| Material | E_g (eV) |
|---|---|
| Li2BaSnSe4 | 2.18 |
| LiBa2InS4 | 3.05 |
| Li2GeTeO6 | 4.65 |
| Li2SnTeO6 | 4.0 |
| Li2PtO3 | 2.3 |
| LiAg3(RuO3)2 | 0.1 |